Bandgap
- ScGa3: 0 eV
- GdScS3: 2.1 eV